Vanadium aluminum carbide (V2AlC) is metallic, so its band gap is 0 eV.

Calcium orthovanadate is a wide-gap material. Its band gap is 3.55 eV.

With a band gap of around 0.62 eV, trivanadium pentoxide (V3O5) is a semiconductor.

Vanadium arsenide has no band gap: it is a metal.

Tetravanadium heptoxide's band gap is approximately 0.15 eV.

The conduction band of lithium metavanadate lies about 3.1 eV above its valence band.